The conduction band of Ba1.9Eu0.1MgSi2O7 lies around 6.89 eV above its valence band.

With a bandgap of 6.4 eV, LiSi2N3 is an insulator.

Consider Ca6SiGeO2, which has a bandgap of 0.84 eV.

It takes about 8.5 eV to lift an electron across the bandgap of Be2SiO4.

Nb5SiB2 has no bandgap: it is a metal.

How wide is the bandgap in Cu1.92Zn0.98Ge0.18Si0.85Se4? It's about 1.95 eV.

Ba3Zn6(TeO6)(Si2O7)2 is a wide-gap material with a bandgap of 4.4 eV.

What is the bandgap of Tb2Mo3Si4? It has none, as it is a metal.

SrSi2O2N2 is characterized by a bandgap of around 5.88 eV.

For BaGa2SiS6, the bandgap is about 3.75 eV.